Some typical values of the band gap are 5.96 eV for BN (hexagonal), 2.8 eV for LaZrO2N, 0 eV for Ba3N, 1.5 eV for yttrium(III) nitride, 3.1 eV for CsHgNCl2O3 and 3.79 eV for thorium nitride chloride.